Ti₂In₅ is a metallic conductor, and has no band gap. Ti(SnO₂)₂ (E_g = 1.5 eV) is a semiconductor. With a band gap of around 0.25 eV, Ti₄O₇ is a narrow-gap material. E_g(TiO₂ (rutile)) = 3.0 eV.